Going from CuTa₂O₆ to Bi₂InTaO₇, the forbidden gap rises from 2.4 eV to 2.81 eV.

TbTaO₄ possesses a forbidden gap of 4.0 eV.

TaSSe has a forbidden gap of 0 eV. It is a metal.

Another example is Hg₂Ta₂O₇, with a forbidden gap of 1.8 eV.

The forbidden gap is 4.54 eV in RbNdTa₂O₇, against 4.0 eV in CaTa₂O₆.

Take the forbidden gap of SrTaO₂N to be 2.1 eV.

How wide is the forbidden gap in KTaN₂? It's 2.5 eV.

It takes 2.2 eV to lift an electron across the forbidden gap of CsTaN₂.